## C18H14MnN8O4 (P-1, 298 K)
Lab-measured results
unit cell: 12.49 Å³ per atom

## CsSnI3 (Pnma, film)
Lab-measured results
unit cell: b = 12.35 Å, c = 8.61 Å

## Na3Hg2 (P42/mnm)
Lab-measured results
unit cell: a = 8.52 Å, c = 7.8 Å, 28.31 Å³ per atom

## C10H8I3InO2 (P-1, 123 K)
Lab-measured results
unit cell: 15.97 Å³ per atom

## NdHSO5 (P21/c, 293 K)
Lab-measured results
unit cell: 11.42 Å³ per atom

## BaCd2As2 (P-3m1)
Lab-measured results
unit cell: a = 4.513 Å, c = 7.674 Å

## LiMnTiO4 (Fd-3m)
Lab-measured results
unit cell: a = 8.334 Å

## SrMo0.9Mg0.1O3 (Pm-3m, doped, cubic perovskite, 298 K)
Lab-measured results
unit cell: a = 3.969 Å

## C15H6BrN3O4 (P21/c, 100 K)
Lab-measured results
unit cell: 11.47 Å³ per atom

## SiO2 (P3221, 295 K)
Lab-measured results
unit cell: a = 4.916 Å, c = 5.408 Å

## K2Re3S6 (C2/c)
Lab-measured results
unit cell: 21.43 Å³ per atom

## NOHIF7 (P-1, 120 K)
Lab-measured results
unit cell: a = 4.942 Å, b = 7.923 Å, c = 8.163 Å

## Cs2TaCl6 (Fm-3m, 200 K)
Lab-measured results
unit cell: a = 10.271 Å, 30.10 Å³ per atom

## Ba2Si2PbSO10 (Pnma, 296 K)
Lab-measured results
unit cell: a = 7.252 Å, b = 5.484 Å, c = 24.352 Å, 15.13 Å³ per atom

## SrCeN2 (R-3m)
Lab-measured results
unit cell: a = 3.622 Å, c = 17.958 Å, 17.00 Å³ per atom

## MnHg(SCN)4 (I-4)
Lab-measured results
unit cell: a = 11.31 Å, c = 4.254 Å